Reported measurements

By experiment, one obtains for NdIr2 (Fd-3m, powder) a formation enthalpy of -202.8 kJ/mol.
Measurements on SrF2 (Fm-3m, powder, 298 K) yield a formation enthalpy of -1218 kJ/mol.
Measurements on TiNi3 (P63/mmc) yield a formation enthalpy of -175 kJ/mol.
By experiment, one obtains for MgAl2Cu (Cmcm) a formation enthalpy of -63.22 kJ/mol.
By experiment, one obtains for TiAl3 (I4/mmm, 298 K) a formation enthalpy of -147.7 kJ/mol.
By experiment, one obtains for FeO (Fm-3m, powder) a formation enthalpy of -272 kJ/mol.
By experiment, one obtains for MgAl2Cu (Cmcm) a formation enthalpy of -63.3 kJ/mol.
Measurements on SbI3 (R-3, 298 K) yield a formation enthalpy of -100.4 kJ/mol.